{"formula": "Sc2O3 (Ia-3)", "source": "lab-measured", "static permittivity": 14}